Measured properties

Q: What unit cell has been measured for CdCO3 (R-3c)?
A: a = 4.92 Å, c = 16.298 Å, 11.39 Å³ per atom.

Q: What unit cell has been measured for Tl2HgSiSe4 (I-42m)?
A: a = 8.003 Å, c = 6.688 Å.

Task: give the experimental result for MnSbSe2I (C2/m, 153 K).
Answer: unit cell a = 13.319 Å, b = 4.036 Å, c = 10.105 Å

Task: give the experimental result for BaSrMgWO6 (Fm-3m, ceramic, cubic double perovskite).
Answer: unit cell a = 8.017 Å

Task: give the experimental result for TiFe0.9Ni0.1 (Pm-3m).
Answer: unit cell a = 2.982 Å

Q: What unit cell has been measured for Mg0.8Fe0.2O (Fm-3m, rocksalt, 291 K)?
A: a = 4.234 Å.

Task: give the experimental result for C (Fd-3m, 323 K).
Answer: unit cell a = 3.567 Å, 5.67 Å³ per atom

Task: give the experimental result for C (Fmmm).
Answer: unit cell a = 2.456 Å, b = 4.254 Å, c = 6.696 Å, 8.74 Å³ per atom